Zn0.83Cd0.17Se (Eg = 2.49 eV) is a semiconductor.

The gap in SrZn2P2 amounts to 1.7 eV.

Cu2ZnGeS4 (orthorhombic) is characterized by a gap of 2.1 eV.

Another example is BaZn(TeO3)Cl2, with a gap of approximately 4.48 eV.